Table 5. Band gap of some solids
Material	$E_g$ (eV)
RbPb₂Nb₃O₁₀	2.6
CsPb₂Br₅	3.4
Zn₃Pb₃TeP₂O₁₄	4.9
PbTa₂V₂O₁₁	2.24